Q: What unit cell has been measured for InAgW2O8 (P2/c)?
A: 12.95 Å³ per atom.

Q: What unit cell has been measured for LaVO4 (P21/c, powder, monoclinic monazite, P21/n setting, 300 K)?
A: b = 7.276 Å, c = 6.717 Å.

Task: give the experimental result for Na2ZnGe (Cmcm, 167 K).
Answer: unit cell a = 9.192 Å, b = 7.42 Å, c = 5.5 Å

Q: What unit cell has been measured for BHBrN (Pnma, 123 K)?
A: a = 14.123 Å, b = 13.846 Å, c = 4.065 Å, 16.56 Å³ per atom.

Q: What unit cell has been measured for BaMn2Ge2 (I4/mmm, powder, 270 K)?
A: a = 4.473 Å, c = 10.98 Å.

Q: What unit cell has been measured for EuNiO3 (Pnma, powder, 300 K)?
A: a = 5.465 Å, b = 7.536 Å, c = 5.291 Å.

Q: What unit cell has been measured for EuCd2As2 (P-3m1, trigonal CaAl2Si2-type, 300 K)?
A: a = 4.442 Å, c = 7.333 Å.

Q: What unit cell has been measured for C14H18Cl2N2Pd (P-1)?
A: a = 7.695 Å, b = 7.971 Å, c = 8.049 Å.

Q: What unit cell has been measured for In1.88W0.12O3 (Ia-3, film)?
A: a = 10.17 Å.

Q: What unit cell has been measured for GdAgAs2 (Pnma, powder)?
A: c = 3.989 Å.

Q: What unit cell has been measured for Ti4V (Im-3m)?
A: a = 3.235 Å.

Task: give the experimental result for SnBi2Te4 (R-3m, powder, 300 K).
Answer: unit cell a = 4.403 Å, c = 41.528 Å